The forbidden gap is 1.8 eV for K2Ag2SnSe4, 3.6 eV for Gd2SeO2, 0.1 eV for Hf0.3Ti0.7Se2 and 1.92 eV for Ba2InSbSe5.